Laboratory data

Ba0.3Eu0.7TiO3 (Pm-3m, 300 K) was studied experimentally, and its unit cell equals a = 3.93 Å.
As measured, CrTeO3F (P21/c, powder) is found to have a unit cell of a = 5.03 Å, b = 5.07 Å.
C16H18Cu3N2O18P4 (P-1, 295 K) was studied experimentally, and its unit cell equals 10.1 Å³ per atom.
As measured, HoMg (Pm-3m) is found to have a unit cell of a = 3.75 Å.
As measured, Na2MgB4H20N4 (I41/a, 298 K) is found to have a unit cell of a = 9.41 Å, c = 12.72 Å, 9.1 Å³ per atom.
Fe0.2Co0.2Ni0.2Rh0.2Ir0.2Zr2 (I4/mcm) was studied experimentally, and its unit cell equals a = 6.45 Å, c = 5.52 Å.
Zr0.5Ta0.5B (Pnma) was studied experimentally, and its unit cell equals a = 6.27 Å, b = 3.16 Å, c = 4.78 Å.
As measured, CuC6N8H10Br2Cl2 (P21/c, 293 K) is found to have a unit cell of 12.0 Å³ per atom.
C15O4F8 (P21/c, 193 K) was studied experimentally, and its unit cell equals 12.5 Å³ per atom.
CsAgBr2 (Cmcm) was studied experimentally, and its unit cell equals a = 4.58 Å, b = 19.9 Å, c = 5.95 Å, 33.9 Å³ per atom.
As measured, Ce6B2C3Br3 (P2/m) is found to have a unit cell of 22.2 Å³ per atom.
As measured, MnSiFe2 (Fm-3m) is found to have a unit cell of a = 5.67 Å.
Mo9O26 (P2/c) was studied experimentally, and its unit cell equals 13.9 Å³ per atom.
As measured, MnBiS2Br (C2/m) is found to have a unit cell of a = 12.77 Å, b = 3.95 Å, c = 9.57 Å.
Co0.667Ni2.333Sn2S2 (R-3m) was studied experimentally, and its unit cell equals a = 5.44 Å, c = 13.2 Å.
TiVNb (Im-3m, bcc solid solution) was studied experimentally, and its unit cell equals a = 3.21 Å.
P3Au2 (C2/m) was studied experimentally, and its unit cell equals 18.8 Å³ per atom.
CuP2H4O4 (Pbca, 270 K) was studied experimentally, and its unit cell equals a = 5.33 Å, b = 6.27 Å, c = 14.26 Å, 10.8 Å³ per atom.
As measured, CH3N3O2S (P-1, 120 K) is found to have a unit cell of a = 5.62 Å, b = 5.95 Å, c = 7.63 Å.
As measured, Nb0.1Ta0.9Se2 (P63/mmc) is found to have a unit cell of a = 3.44 Å, c = 12.61 Å.
As measured, K3HS2O8 (C2/c, 294 K) is found to have a unit cell of 14.2 Å³ per atom.
As measured, CaSiSnO5 (C2/c) is found to have a unit cell of 12.2 Å³ per atom.
As measured, CaWO4 (I41/a, 298 K) is found to have a unit cell of a = 5.24 Å, c = 11.37 Å, 13.0 Å³ per atom.
As measured, SrAgTeF (P4/nmm) is found to have a unit cell of c = 9.59 Å.